MgEr2S4 has a band gap of 2.38 eV.

Cd4SiS6 has a 2.75 eV band gap.

The conduction band of LiInS2 lies about 3.57 eV above its valence band.

HfS0.51Se1.49's band gap is around 1.35 eV.